The bandgap is 1.36 eV for Ba2YInTe5, 1.15 eV for Cd(InTe2)2, 2.31 eV for lanthanum copper oxytelluride (LaCuOTe), 0.62 eV for bismuth tellurium bromide (BiTeBr), 2.36 eV for ZnS0.5Te0.5, 1.93 eV for K2Cd2Te3, 0.77 eV for AuIn5Te8, 0.18 eV for Bi0.6Sb1.4Te3, 0 eV for Rh3Te4 and 1.8 eV for ytterbium monotelluride.